Al0.2Ga1.8O3 possesses a band gap of around 4.79 eV.

CuAlBr₃Cl has a band gap of approximately 4.39 eV.

For Be₃Al₂Si₆O₁₈, the band gap is 8.9 eV.

The conduction band of CuAlBr₄ lies around 4.39 eV above its valence band.